What is the band gap of Pb2Pd(SeO3)2Cl2? It is around 1.96 eV. Mg2GeSe4 is known to have a band gap of 2.02 eV. The valence and conduction bands of AgGaSiSe4 are separated by approximately 2.63 eV. SnS0.3Se0.7 has a band gap of around 0.91 eV. LaSeF (P4/nmm) has a 2.2 eV band gap. Going from SnSe0.67S0.3I0.03 to MgGa2Se4 (I-4), the band gap rises from 0.97 eV to 2.96 eV. With a band gap of approximately 2.13 eV, TlErP2Se6 is a semiconductor. Li2CdGeSe4 is a semiconductor whose band gap is about 2.5 eV. Li2ZnSnSe4 possesses a band gap of 2.0 eV.